Measured properties

formula & method & elastic constant C11 [GPa] \\
\hline
Fe81.23Ga18.6C0.17 (Im-3m) & experiment & 190 \\
NdScO3 (Pnma) & experiment & 307 \\